Band gap
- Al₂Ag₂Bi₂S₃Cl₈: 2.2 eV
- K₂Ag₂GeSe₄: 2.0 eV
- Ag₅IO₆: 1.4 eV
- RbAgSe₄: 1.58 eV
- AgTh₂: 0 eV
- Ag₂GeTe₃: 0.25 eV